The valence and conduction bands of LaMnO3 are separated by 1.1 eV.

La2CrO6 has a 2.39 eV band gap.

What is the band gap of La2CaB10O19? It is around 8.3 eV.

LaTe3 is a metal, with no band gap.

LaCu5 has no band gap: it is a metal.

La2C3 is a metal, with no band gap.